Reported measurements

composition & method & magnetic order \\
\hline
GdCo4B (P6/mmm, from the magnetisation's temperature dependence) & experiment & ferrimagnetic \\
NaGdS2 (R-3m, with signs of short-range order below 180 mK, down to 60 mK, by ac susceptibility, on a single crystal) & experiment & none \\
CoV3O8 (Ibam, alpha, orthorhombic Ibam, 5 K) & experiment & antiferromagnetic \\
HfCo2Sn (Fm-3m, at 2 K, by magnetometry, on a polycrystal) & experiment & ferromagnetic \\
Mn3Ga0.45Sn0.55C (Pm-3m, cubic antiperovskite, 6 K) & experiment & antiferromagnetic \\
NiGa2S4 (P-3m1, with only a short-range spiral order, down to 0.08 K) & experiment & none \\
Ba3Cu2Cl2O4 (Pmma, by magnetisation measurements, at low temperature) & experiment & antiferromagnetic \\
Cu2Si2Tb (I4/mmm, of the Tb moments, with k = (1/2, 0, 1/2), at 4.2 K, by neutron diffraction, on a powder, for Tb) & experiment & antiferromagnetic \\
MnReO4 (P2/c) & experiment & antiferromagnetic \\
YCo4Si (P6/mmm, powder, hexagonal CaCu5-type, 5 K) & experiment & ferromagnetic \\
MnNi2Sb (Fm-3m, of the Mn moments, for Mn) & experiment & ferromagnetic \\
NdSnPt (Pnma, down to 0.5 K, from magnetisation and heat capacity, on a single crystal) & experiment & antiferromagnetic \\